Table 7. Bandgap of some solids
Material	Eg (eV)
Co(IO3)2	3.7
Cs2SnI0.43Cl5.57	3.32
Cs2TeI6	1.5
CsSnIBr2	1.65
LaI3	3.3
CsGeI3	1.6